[experimental] TiZnO3 (R-3, powder): Longer of the two (Zn,Mg)-O bond lengths, averaged over Zn and Mg on the shared site, in ilmenite ZnTiO3 with 50% of the Zn replaced by Mg (absolute length; it shortens as Mg is added, from 2.258 A at 20% Mg): value = 2.231 A
[experimental] Fe(SbS2)2 (Pnma): Length of the a axis (same in Pnam and Pnma) at 8.046 GPa hydrostatic pressure and room temperature, down from 11.4164 A at ambient pressure: value = 10.87 A
[experimental] Ta (Im-3m, powder): Cubic lattice constant a of metastable A15-type (Pm-3n, beta-W type) tantalum at room temperature and ambient pressure; the value for the new phase itself, not a difference from bcc Ta: value = 5.295 A
[experimental] GeTe (R3m, powder, 295 K): In-plane lattice constant of the doubled hexagonal cell (twice the standard a) at room temperature with 20% of Ge replaced by Sn, up from 8.332 Å in undoped GeTe: value = 8.452 A
[experimental] BeO (P63mc): Lattice constant a under 4.0 GPa of hydrostatic pressure (down from 2.6983 Å at ambient pressure): value = 2.6825 A
[experimental] AlNi3 (Pm-3m, polycrystal, 20 K): Re-Ni nearest-neighbour bond length around Re in Ni3Al with 2 at.% Re, at 20 K, fitted with Re on the Al site (12 Ni neighbours; the EXAFS alone does not exclude the Ni site). The nearest-neighbour distance in pure Ni3Al is 2.526 A: value = 2.499 A
[experimental] CdP2 (P43212): Lattice constant b of the orthorhombic Pna21 polymorph (alpha-CdP2, four formula units per cell), the value itself and not a change from the tetragonal form: value = 5.408 A
[experimental] NaS (P-62m): Lattice constant a of NaS in its P63/mmc form (β-Na2S2, Li2O2 type with S2 dumbbells along c, 4 NaS per cell). The P-62m form (α-Na2S2, 6 NaS per cell) has a = 7.629 Å in the same study: value = 4.494 A
[experimental] Al2O3 (R-3c): Length of the three longer Fe-O bonds around dilute Fe3+ substituting for Al in corundum (1500 wt ppm Fe), longer than the corresponding Al-O bonds of 1.97 A in pure Al2O3: value = 2.05 A
[experimental] AlF3 (R-3c, powder, 295 K): Hexagonal lattice constant c when compressed to 49.3 GPa (12.4456 Å at zero pressure): value = 11.96 A
[experimental] Ca2N (R-3m, powder, 295 K): Lattice constant a (hexagonal axes) of layered R-3m Ca2N compressed to 0.8 GPa at room temperature (the value itself, not a change): value = 3.6 A
[experimental] B13C2 (R-3m, 293 K): Length of the B-C bond within the C-B-C chain under quasi-hydrostatic compression of 20 GPa, shortened from 1.4324 Å at ambient pressure: value = 1.4098 A